Some typical values of the band gap are 1.8 eV for Cu₂BaSnSeS₃ and 3.2 eV for Li₅GaSe₄.